Experiment gives Co3Sn1.8In0.2S2 (R-3m, 298 K) a unit cell of a = 5.361 Å, c = 13.228 Å.